The accepted value for the band gap of Cs2Cd3Te4 is approximately 2.45 eV.

Hg2TeBr3's band gap is 2.03 eV.

Pr2TeO6 is a wide-gap material. Its band gap is around 3.7 eV.

With a band gap of about 0.6 eV, AgTlTe2 is a semiconductor.